CuZn is a metal, with no forbidden gap. Cu0.645Ga0.615Ge0.38S2's forbidden gap is about 2.28 eV. With a forbidden gap of 2.2 eV, Cu₃NaSn₂O₆ is a semiconductor. Another example is CuPbAsS₃, with a forbidden gap of 1.33 eV. Another example is Cu₃LuS₃, with a forbidden gap of 1.5 eV. What is the forbidden gap of LaGdCuO₄? It is about 1.8 eV. Consider Cu₂O, which has a forbidden gap of 2.1 eV. The forbidden gap in Cu2ZnSn0.3Ge0.7S4 amounts to 1.98 eV. Ba3In2O5Cu2S0.5Se1.5 is characterized by a forbidden gap of around 1.44 eV. For Cu₃V₂O₈, the forbidden gap is 2.0 eV.